How wide is the band gap in HoNi0.92Sb? It's 0.15 eV.

VNi2Al is a metal (E_g = 0 eV).

Going from Ta2NiS5 to NiCl2, the band gap rises from 0.27 eV to 4.7 eV.

HfNiSn (E_g = 0.49 eV) is a narrow-gap material.

Ni3(PO4)2 has a band gap of 4.74 eV.

What is the band gap of CsNiI3? It is 1.47 eV.

What is the band gap of NbNi2Al? It has none, as it is a metal.

TlNi2S2 is a metal, with no band gap.

Mg2NiH4 is known to have a band gap of approximately 1.68 eV.